It takes about 4.5 eV to lift an electron across the band gap of CdBr2.

The band gap of Cd(InTe2)2 (1.15 eV) is narrower than that of Cd(SbO3)2 (3.48 eV).

CdSnSCl2 exhibits a band gap of 2.87 eV.